| Crystal | Bandgap (eV) |
|---|---|
| WP2 | 0 |
| Ag1.5Cu1.5PS4 | 2.37 |
| CeFe4P12 | 0.13 |
| AlPO4 | 8.1 |
| AsP | 0.23 |
| SrTi(PO4)2 | 3.6 |